TlSn2I5 has a 2.14 eV forbidden gap. TlTaS3 exhibits a forbidden gap of 0.78 eV. For CsTl0.9Cl3, the forbidden gap is about 2.5 eV. It takes 2.58 eV to lift an electron across the forbidden gap of Tl3NbS4.